In the laboratory, SiC (P63mc, 4-layer polytype, at 584 nm) shows a birefringence of 0.0543.